Measured properties

composition, source, value [Cr fraction x of Sn sites]
"BaSnO3 (Pm-3m, polycrystal): Solubility limit of Cr on the Sn site: the largest nominal x at which BaSn1-xCrxO3 ceramics are a single-phase solid solution (compositions up to x = 0.20 were tried)", measured, 0.1